| Compound | E_g (eV) |
|---|---|
| La₃Ir₃O₁₁ | 0.06 |
| SrIr₄In₂Ge₄ | 0.25 |
| iridium triiodide | 1.49 |
| CuIr₂S₄ | 0.15 |
| UIrGe | 0 |
| Pr₃IrO₇ | 0.5 |